Band gap
- Er₃GaS₆: 3.08 eV
- SnS0.3Se0.7: 0.91 eV